Band gap
- dineodymium triselenide (Nd₂Se₃): 1.6 eV
- NdMo₆Se₈: 0 eV
- NdPt₃Si: 0 eV
- NdHfO₂N: 3.4 eV
- neon: 21.58 eV
- Li0.016Ni0.984O: 3.85 eV
- dinickel silicide (Ni₂Si): 0 eV
- NiZr: 0 eV
- Ni(CN)₂: 2.0 eV
- CaNi₃: 0 eV